Table 6. Band gap of some solids
Material	Eg (eV)
UO₃	2.3
Ba3In2O5Cu2S0.5Se1.5	1.44
UO₂	2.1
Li₃CuO₃	0.88